Tungsten disulphide (WS₂) is a semiconductor whose bandgap is 1.35 eV. Be₂₂W has no bandgap: it is a metal. With a bandgap of approximately 3.5 eV, CsIn0.33W1.67O6 is a wide-gap material. Lithium ditungstate is characterized by a bandgap of 4.03 eV. V₃Sn has no bandgap: it is a metal. The accepted value for the bandgap of Lu0.5Pr0.5VO4 is around 3.21 eV. The conduction band of Te₂V₂O₉ lies 2.0 eV above its valence band. E_g(tricalcium divanadate (Ca₃V₂O₈)) = 3.55 eV. The conduction band of TmV₂BiO₈ lies 2.61 eV above its valence band. Ga₅V₂ is a metal (E_g = 0 eV).